C7H4Cl (P-1, 293 K) was studied experimentally, and its unit cell equals 11.11 Å³ per atom.